Table 8. Gap of some solids
Material	Eg (eV)
LaOI	4.82
BaZr0.84Fe0.16O3	3.0
DyV2BiO8	2.66
Ba3In2Cu2S2O5	1.77